Reported measurements

Measurements on Sr4Ti3O10 (I4/mmm, film, 49.3 nm, ellipsometry and reflectivity, in the basal plane) yield a band gap of 3.4 eV. By experiment, one obtains for MnCu2GeSe4 (Pmn21) a band gap of 1.5 eV. Measurements on Tl2Te3 (C2/c, conductivity and Hall effect) yield a band gap of 0.7 eV. By experiment, one obtains for ZrSe3 (P21/m, optical absorption, 295 K) a band gap of 1.1 eV. Measurements on Ge2Sb2Te5 (Fm-3m, film, metastable cubic (rocksalt-type, vacancy ordered), scanning tunnelling spectroscopy, 300 K) yield a band gap of 0.4 eV. By experiment, one obtains for Cu2V2O7 (C2/c, powder, diffuse reflectance) a band gap of 2.2 eV. Measurements on Sr2PbO4 (Pbam, powder, orthorhombic Pbam, UV-Vis diffuse reflectance, 300 K) yield a band gap of 1.8 eV. Measurements on InGa4N5 (P63mc, 51 nm, band-edge photoluminescence peak) yield a band gap of 2.6 eV. Measurements on TlI (Cmcm, polarised reflectance, 2 K) yield a band gap of 2.9 eV. Measurements on PdSeS (Pbca) yield a band gap of 0.7 eV. By experiment, one obtains for MgSiN2 (Pna21, powder, wurtzite-type superstructure, orthorhombic, X-ray absorption and emission spectroscopy) a band gap of 5.6 eV. By experiment, one obtains for Zn2InGaO5 (P63/mmc, powder, diffuse reflectance) a band gap of 3.2 eV. Measurements on Pb0.97Ag0.03Se (Fm-3m, film, optical band gap) yield a band gap of 0.3 eV. Measurements on Na3Bi (P63/mmc, few layer, 2 layers, bilayer (two triple layers), (001) oriented, scanning tunnelling spectroscopy, 5 K) yield a band gap of 0.4 eV. Measurements on ZrSe2 (P-3m1, film, 1 layer, ARPES, 300 K) yield a band gap of 1.1 eV. By experiment, one obtains for Bi2Zr2O7 (Fm-3m, diffuse reflectance) a band gap of 2.6 eV. Measurements on K3Cu3Th2S7 (Pbcn, optical) yield a band gap of 2.5 eV. Measurements on BaSi2 (Pnma, film, orthorhombic BaSi2) yield a band gap of 1.3 eV. Measurements on Ni0.98Li0.02O (Fm-3m, doped, cubic (rock salt), UV-Vis-NIR transmittance, 300 K) yield a band gap of 3.9 eV. By experiment, one obtains for In6S7 (P21/m, electrical conductivity and Hall coefficient against temperature) a band gap of 0.6 eV. By experiment, one obtains for KAgPSe3 (P21/c, powder, diffuse reflectance, 295 K) a band gap of 2.4 eV. By experiment, one obtains for TiSe2 (P-3m1, 1T, normal (undistorted) phase, ARPES) a band gap of 0.1 eV. Measurements on SnS (Pnma, orthorhombic layered, optical absorption, 80 K) yield a band gap of 1.1 eV. By experiment, one obtains for AgBr (Fm-3m, analysis of the indirect optical absorption edge, 4.2 K) a band gap of 2.7 eV. By experiment, one obtains for GaAs0.45Sb0.55 (F-43m, photoluminescence peak, 296 K) a band gap of 0.8 eV. Measurements on YbV2BiO8 (I41/amd, diffuse reflectance) yield a band gap of 2.6 eV. By experiment, one obtains for PbI2 (P-3m1, nanostructure, transmittance) a band gap of 2.4 eV. Measurements on Cu0.8Ag0.2In5S8 (Fd-3m, photoresponse edge of a surface barrier, 300 K) yield a band gap of 1.3 eV. Measurements on BaSnO3 (Pm-3m, cubic perovskite, optical transmission) yield a band gap of 3.0 eV. Measurements on Li0.1Zn0.9Ge1.1Ga0.9N3 (P63mc, diffuse reflectance) yield a band gap of 3.1 eV. Measurements on Rb0.8Cs0.2PbBr3 (Pnma, 3D perovskite, optical spectroscopy of films) yield a band gap of 2.6 eV. By experiment, one obtains for CuAl0.5Ga0.5O2 (R-3m, optical absorption) a band gap of 2.8 eV.